Experimental results

Sr2CuTeO6 (I4/m, by neutron diffraction) by measurement -> direction of the moments in the basal plane
CoSiTb (P4/nmm, of the Tb moments, at 2 K, by neutron diffraction, on a powder, for Tb) by measurement -> direction of the moments in the basal plane
CeRh2Si2 (I4/mmm) by measurement -> direction of the moments along c
UAl3Ni2 (P6/mmm, of the U moments, by spherical neutron polarimetry, for U) by measurement -> direction of the moments along a*, in the basal plane
ErTi2Ga4 (I4/mmm, of the Er moments, by neutron diffraction, for Er) by measurement -> direction of the moments along c
NaCrGe2O6 (C2/c, below 6 K, by neutron diffraction, on a powder) by measurement -> direction of the moments along the 5.46 Å axis
DyGa (Cmcm, at 3 K, by neutron diffraction) by measurement -> direction of the moments 22° from the 4.07 Å axis towards the 4.30 Å axis
CoO4Sr2 (I4/mmm, from the magnetisation, on a film) by measurement -> direction of the moments along c